Trilithium phosphate has a 8.0 eV energy gap. Another example is SrMnGe2O6, with an energy gap of 3.39 eV. For Sr0.95Ti0.95Cu0.05O3, E_g = 3.27 eV. The energy gap in LSO amounts to 6.6 eV. E_g(MgCu2O3) = 1.0 eV. Bi3SbO7 is a semiconductor whose energy gap is about 2.71 eV. The valence and conduction bands of calcium diphosphate (Ca2P2O7) are separated by approximately 8.3 eV. The valence and conduction bands of nickel orthovanadate (Ni3V2O8) are separated by 2.29 eV. The energy gap of Si3(BiO3)4 is approximately 4.35 eV. NiMoO4 (C2/m) (E_g = 2.2 eV) is a semiconductor.